It takes about 0.14 eV to lift an electron across the band gap of SnTe(PbSe)₄.

It takes 0.07 eV to lift an electron across the band gap of zirconium pentatelluride (ZrTe₅).

Consider Pb0.8Sn0.2Te, which has a band gap of 0.2 eV.

Tellurium(IV) oxide (TeO₂)'s band gap is approximately 3.8 eV.